LiNb0.75Ta0.25O3
Band gap: 4.1 eV

strontium pyroniobate
Band gap: 3.9 eV

Nb₅Sb₄
Band gap: 0 eV

triniobium germanide
Band gap: 0 eV

NbNi₂Al
Band gap: 0 eV

niobium disulfide
Band gap: 0 eV

Nb₃Sn₂
Band gap: 0 eV

lanthanum niobate (LaNbO₄)
Band gap: 4.35 eV

Ba₃LaNb₃O₁₂
Band gap: 4.07 eV

NbMo₆S₈
Band gap: 0 eV